Values from experiment

- La2CoMnO6 (P21/c, ceramic, monoclinic ordered double perovskite, 300 K): electronic permittivity (experimental) 4.9
- YTiO3 (Pnma, along c, 25 K): electronic permittivity (experimental) 3.5
- Ga2O3 (C2/m, beta (monoclinic), along a): electronic permittivity (experimental) 3.474
- SiO2 (P43212, along c): electronic permittivity (experimental) 2.202
- LaAlO3 (R-3c, perovskite): electronic permittivity (experimental) 4.51
- Al0.2Ga0.8N (P63mc, in the basal plane): electronic permittivity (experimental) 4.77
- PbTe (Fm-3m): electronic permittivity (experimental) 32.8
- Te (P3121, in the basal plane): electronic permittivity (experimental) 23